What is the bandgap of C2CoTh? It has none, as it is a metal.

Co3Th7 is a metal, with no bandgap.

For cobalt phosphosulfide (CoPS), E_g = 0.4 eV.

Y2Co17 is a metallic conductor, and has no bandgap.

Ce2CoIn8 is metallic, so its bandgap is 0 eV.

For Zr2Co, the bandgap is zero.

Co0.3333TiS2 has no bandgap: it is a metal.

The bandgap of La2CoIrO6 (0.26 eV) is narrower than that of cobaltous chloride (3.35 eV).

Sr2Co(BO3)2 exhibits a bandgap of 3.5 eV.